Lead selenohypodiphosphate ($E_g$ = 1.88 eV) is a semiconductor.

Na3InP2 is a semiconductor whose bandgap is about 1.37 eV.

V3PN is a metal, with no bandgap.

Si4P4Ru has a bandgap of 1.9 eV.

For Al0.44In0.56P, $E_g$ = 2.33 eV.

CeZn3P3 is a narrow-gap material with a bandgap of about 0.37 eV.

Rb4GeP4Se12's bandgap is 2.0 eV.

With a bandgap of 1.54 eV, Ga0.2In0.8P is a semiconductor.

Cobalt diphosphide has a 0.34 eV bandgap.

For lithium cobalt phosphate, $E_g$ = 4.6 eV.